Some typical values of the band-gap energy are 1.47 eV for CsNiI₃, 1.65 eV for Cu₃HoS₃, 1.8 eV for LaGdCuO₄, 2.4 eV for copper(II) tantalate (CuTa₂O₆), 1.43 eV for Cu₃Cd₂In₃S₈, 0 eV for LaCuGa₃, 4.39 eV for CuAlBr₃Cl, 2.28 eV for Cu0.645Ga0.615Ge0.38S2, 1.2 eV for CuTe₂Cl and 2.36 eV for Cu0.65Ga0.615Ge0.375S2.